| Compound | E_g (eV) |
|---|---|
| Li2CuMo2O8 | 1.54 |
| Ca5Bi2(NH)2 | 0.94 |
| C24H26N2O2S2 | 2.74 |
| CH4N2O | 6.18 |
| Na3C3N3O3 | 5.06 |
| Ca5As2(NH)2 | 2.01 |
| Ti2AlN | 0 |
| C22H18NPCuI | 2.3 |
| BC2N | 2.0 |
| C16H22Br6F2N2Sn | 2.58 |